For Gd3WO6Cl3, the gap is 3.65 eV. It takes approximately 2.21 eV to lift an electron across the gap of gadolinium ferrite.